Pr3IrO7 is known to have a band gap of 0.5 eV.

PrPt3Si is a metallic conductor, and has no band gap.

Pr2Rh3Ge5 is metallic, so its band gap is 0 eV.

PrRu4Sb12 is metallic, so its band gap is 0 eV.

Pr2TeO2 is characterized by a band gap of 2.6 eV.

Praseodymium scandate (PrScO3) is a wide-gap material with a band gap of around 4.74 eV.

Another example is Pr4Se3O4, with a band gap of 1.87 eV.

For praseodymium disilicide (PrSi2), the band gap is zero.

Another example is CsZnPrTe3, with a band gap of around 2.12 eV.

Dipraseodymium trioxide is characterized by a band gap of about 3.8 eV.